{"formula": "Si (Fd-3m, film): Approximate reduction of the band gap per atomic percent of substitutional carbon in Si1-yCy grown pseudomorphically on Si; positive means the gap narrows. It includes the effect of the biaxial tensile strain and is not the value for a relaxed alloy", "source": "measured", "value [meV per at.% C]": 65}